Band gap
- plutonium (Pu): 0 eV
- PuB2C: 0 eV